Table 2. Band gap of some solids
Material	E_g (eV)
V2PbO6	2.6
LaNb3O9	3.22
Sr2MgMoO6	2.7
K3WO3F3	4.3
Ga4B2O9	4.46
CaGdAlO4	4.5
BiCoO3	1.7
SrNb2V2O11	2.01
SrBi2Ta2O9	4.0
Eu2O3	4.3